Table 1. Gap of some solids
Material	Eg (eV)
CoTa2O6	3.22
PbTaSe2	0
BTa2	0
CoTa2	0